| Material | E_g (eV) |
|---|---|
| CuBiSCl2 | 1.44 |
| SrBiClO2 | 3.5 |
| CsPbBr0.9Cl2.1 | 2.72 |
| CsPbBrCl2 | 2.88 |
| Ag6PS5Cl | 2.01 |
| Pb5(VO4)3Cl | 2.99 |
| Ba1.724H2.447Cl | 3.1 |
| Cs2BiAgCl6 | 2.77 |
| Cd4P2Cl3 | 2.21 |
| CrOCl | 2.8 |